- Fe3Ge (Pm-3m): Ordered magnetic moment per Fe atom in the ferromagnetic (all Fe spins parallel) state of cubic L1_2 Fe3Ge: value (measured) 2.2 muB per Fe atom
- Fe (Fm-3m, film, (100) face, 110 K): Film-averaged net spin moment per Fe atom of fcc Fe(001) films 5 to 10 monolayers thick on ferromagnetic Co(100) at 110 K, from the ferromagnetic surface region and the Fe layer at the Co interface; down from 3.0 muB at up to 4 monolayers: value (measured) 1.1 muB per Fe atom